Laboratory data

Experiments find that NiH4C5N3 (P21/c, 298 K) has a unit cell of 12.17 Å³ per atom.